| formula | value [eV], experimental |
|---|---|
| InSe (R3m, 77 K): Photon energy of the donor to Zn-acceptor pair emission band that appears in InSe at 77 K with 0.05-0.5 at.% Zn in the melt; it lies below the 1.33 eV free-exciton band of undoped InSe and is not the band gap | 1.17 |